Cr3Ge has no band gap: it is a metal. For Hf3Ge, the band gap is zero. With a band gap of 0.74 eV, Si0.096Ge0.882Sn0.022 is a semiconductor. For YFe2Ge2, the band gap is zero. Consider Cu2HgGeS4, which has a band gap of 1.6 eV. CeCoGe3 is a metal ($E_g$ = 0 eV).